Table 4. Band gap of some solids
Material	$E_g$ (eV)
Sm4Se3O4	1.9
Ba2As2Se5	1.45